{"formula": "MnP (Pnma, film, 100 nm, 295 K)", "source": "measured", "resistivity [μΩ cm]": 425}
{"formula": "TbCo9Si4 (I4/mcm, polycrystal, 295 K)", "source": "measured", "resistivity [μΩ cm]": 111}
{"formula": "NbP (I41md, non-centrosymmetric tetragonal, 300 K)", "source": "measured", "resistivity [μΩ cm]": 33}
{"formula": "CeCrB4 (Pbam, polycrystal, 300 K)", "source": "measured", "resistivity [μΩ cm]": 108}
{"formula": "Fe3C (Pnma, polycrystal, 295 K)", "source": "measured", "resistivity [μΩ cm]": 100}
{"formula": "SrMoO3 (Pm-3m, perovskite, 300 K)", "source": "measured", "resistivity [μΩ cm]": 5.1}
{"formula": "CaSi2 (R-3m, 6-layer polytype, 295 K)", "source": "measured", "resistivity [μΩ cm]": 56}
{"formula": "NiGe (Pnma, film, 73 nm, 295 K)", "source": "measured", "resistivity [μΩ cm]": 14.6}
{"formula": "HfGe2 (Cmcm, polycrystal, 293 K)", "source": "measured", "resistivity [μΩ cm]": 170}
{"formula": "EuAuSb (P63/mmc, in the basal plane, 295 K)", "source": "measured", "resistivity [μΩ cm]": 148}
{"formula": "Zn (P63/mmc, in the basal plane, 273 K)", "source": "measured", "resistivity [μΩ cm]": 5.386}
{"formula": "CuV2S4 (Fd-3m, 295 K)", "source": "measured", "resistivity [μΩ cm]": 600}
{"formula": "Bi (R-3m, polycrystal, 273 K)", "source": "measured", "resistivity [μΩ cm]": 107}
{"formula": "Ti (P63/mmc, along c, 273 K)", "source": "measured", "resistivity [μΩ cm]": 48}
{"formula": "USi3 (Pm-3m, 300 K)", "source": "measured", "resistivity [μΩ cm]": 20}
{"formula": "BaMoO3 (Pm-3m, 300 K)", "source": "measured", "resistivity [μΩ cm]": 56}
{"formula": "NiCo2S4 (Fd-3m, 295 K)", "source": "measured", "resistivity [μΩ cm]": 800}
{"formula": "FeSn (P6/mmm, along c, 295 K)", "source": "measured", "resistivity [μΩ cm]": 75}
{"formula": "CoNi (Fm-3m, 300 K)", "source": "measured", "resistivity [μΩ cm]": 9}
{"formula": "VN (Fm-3m, film, 30 nm, cubic, 295 K)", "source": "measured", "resistivity [μΩ cm]": 42.5}
{"formula": "TaS2 (P63/mmc, in the basal plane, 300 K)", "source": "measured", "resistivity [μΩ cm]": 150}
{"formula": "PdTe2 (P-3m1, layered transition metal dichalcogenide, in the basal plane, 295 K)", "source": "measured", "resistivity [μΩ cm]": 44}
{"formula": "Rb3Cu8S6 (C2/m, along b, 295 K)", "source": "measured", "resistivity [μΩ cm]": 200}
{"formula": "BaBi3 (P4/mmm, 295 K)", "source": "measured", "resistivity [μΩ cm]": 160}
{"formula": "PdCoO2 (R-3m, delafossite, in the basal plane, 300 K)", "source": "measured", "resistivity [μΩ cm]": 2.6}
{"formula": "Cu6Sn5 (C2/c, polycrystal, 295 K)", "source": "measured", "resistivity [μΩ cm]": 17.5}
{"formula": "FeSe (P4/nmm, in the basal plane, 300 K)", "source": "measured", "resistivity [μΩ cm]": 510}